Ag₆Ge₁₀P₁₂ has a band gap of 0.76 eV. For AgCdAsS₃, E_g = 2.2 eV. With a band gap of approximately 2.43 eV, K₂Ag₂Sn₂S₆ is a semiconductor. The accepted value for the band gap of K₂Ag₂GeSe₄ is around 2.0 eV.